Values from experiment

Mn0.5Fe0.5Al6 (Cmcm) | experimental | unit cell a = 7.498 Å, b = 6.495 Å, c = 8.837 Å
MnSbPd2 (Fm-3m) | experimental | unit cell a = 6.424 Å, 16.57 Å³ per atom
AsPO5 (P212121) | experimental | unit cell a = 4.536 Å, b = 8.171 Å, c = 8.417 Å, 11.14 Å³ per atom
K3ZnH5 (I4/mcm) | experimental | unit cell a = 7.582 Å, c = 11.167 Å, 17.83 Å³ per atom
C10H10O3 (P-1, 100 K) | experimental | unit cell 9.52 Å³ per atom
SmOF (Pnma) | experimental | unit cell a = 6.244 Å, b = 3.769 Å, c = 6.895 Å
CsFeAgF6 (Pnma) | experimental | unit cell a = 7.338 Å, b = 7.564 Å, c = 10.554 Å, 16.27 Å³ per atom
Li2Yb5B3O13 (P21/m) | experimental | unit cell 11.65 Å³ per atom
SrCuN (Pnma) | experimental | unit cell a = 9.045 Å, b = 13.234 Å, c = 5.388 Å, 17.92 Å³ per atom
Ag2P2PdO7 (C2/c, 293 K) | experimental | unit cell 13.71 Å³ per atom
GdSn3 (Pm-3m) | experimental | unit cell a = 4.67 Å, 25.46 Å³ per atom
Na15Sn4 (I-43d) | experimental | unit cell a = 13.14 Å, 29.85 Å³ per atom
UGeTe (I4/mmm) | experimental | unit cell a = 4.106 Å, c = 17.601 Å
Zr0.786Ti0.214O2 (P21/c) | experimental | unit cell a = 5.112 Å, b = 5.134 Å, c = 5.322 Å
SmBi2IO4 (P4/mmm) | experimental | unit cell a = 3.938 Å, c = 9.596 Å, 18.60 Å³ per atom
Na5Eu(WO4)4 (I41/a, 300 K) | experimental | unit cell a = 11.5 Å, c = 11.406 Å
Sm2FeAl4Ge2 (I4/mmm, polycrystal) | experimental | unit cell c = 19.791 Å
H14PbC6I3N (P21/c, 180 K) | experimental | unit cell 14.04 Å³ per atom
Ni23B6 (Fm-3m) | experimental | unit cell a = 10.761 Å, 10.74 Å³ per atom
CsInTe2 (C2/c, 293 K) | experimental | unit cell 42.56 Å³ per atom
CaZn2Sb2 (P-3m1) | experimental | unit cell c = 7.464 Å
MnSbRh2 (I4/mmm) | experimental | unit cell c = 6.987 Å
Ca2ScSbO6 (P21/c, powder, 295 K) | experimental | unit cell a = 5.509 Å, b = 5.623 Å
MgSiO3 (Pnma) | experimental | unit cell a = 4.931 Å, b = 6.899 Å, c = 4.778 Å, 8.13 Å³ per atom